Band gap
- Ba2As1.25Bi0.75Se5: 1.37 eV
- SnS0.83Se1.17: 1.53 eV
- SnZr0.58Ti0.42Se3: 0.78 eV
- GeS0.63Se0.37: 1.42 eV
- thallium arsenic selenide (Tl3AsSe3): 1.3 eV
- Pb2GeSe4: 1.42 eV
- La2PbSe4: 1.26 eV
- copper indium selenide: 1.02 eV
- CsCu5Se3: 1.4 eV
- BGSe (BaGa4Se7): 2.64 eV